Pb0.932Sr0.068Se (Fm-3m, rock salt, FTIR transmission, 300 K) | experimental | band gap 0.5 eV